$E_g$(LaBS3) = 3.18 eV.

What is the band gap of La4As3? It has none, as it is a metal.

CaLa2S4 is a semiconductor whose band gap is 2.7 eV.

LaGe2 is metallic, so its band gap is 0 eV.

Another example is BaLa2ZnO5, with a band gap of 4.7 eV.

For LaVSb3, the band gap is zero.

Ba3LaNb3O12's band gap is approximately 4.07 eV.

The conduction band of La2Se3 lies approximately 2.3 eV above its valence band.

The accepted value for the band gap of La2O3 is approximately 6.0 eV.

The band gap of LaRh5 is 0 eV, as it is metallic.